Laboratory data

compound	value (experimental) [erg/cm2]
KCl (Fm-3m, (100) face): Surface energy of the {100} cleavage face of KCl (not the (110) face) at room temperature: energy cost per unit area of new surface made by cleaving a bulk crystal, positive meaning above the bulk, uncertainty 5 erg/cm2	110
Zn (P63/mmc, (0001) face): Cleavage surface energy of the Zn (0001) basal face of a bulk crystal (the thick-film limit), from tensile fracture and the Griffith relation: energy per unit area of new surface, positive meaning that making the surface costs energy	575